Barium bismuth niobate possesses a band gap of around 3.3 eV. Ba2ZnTeO6 is a wide-gap material. Its band gap is 3.52 eV. Ba2ZnCu2(SeO)2 is a semiconductor with a band gap of about 2.22 eV. Ba3SiSe5 is a semiconductor. Its band gap is approximately 2.58 eV.